The forbidden gap is 0.99 eV for AgIn5Te8 (alloy), 0.5 eV for silver chromium diselenide (AgCrSe2), 1.95 eV for Ag0.5In0.5ZnS2, 1.69 eV for silver(I) periodate, 2.42 eV for AgAlP2Se6, 2.6 eV for silver(I) bromide (AgBr), 2.32 eV for Ag2CdGeS4, 2.39 eV for KAgPSe3, 2.89 eV for Na0.3K0.7Ag2PS4 and 0.96 eV for silver indium ditelluride (AgInTe2).